The band gap is 1.59 eV for copper germanium sulphide (Cu2GeS3), 0.8 eV for Ca3GeO, 1.71 eV for Y6Ge2.5S14, 0.26 eV for EuIr4In2Ge4, 0 eV for Cr3Ge and 0 eV for Mn3Ge.